| Compound | Gap (eV) |
|---|---|
| CoCr2O4 | 2.5 |
| ScV0.6P0.4O4 | 3.2 |
| La3Ni4P4O2 | 0 |
| Lu0.5Tb0.5VO4 | 3.0 |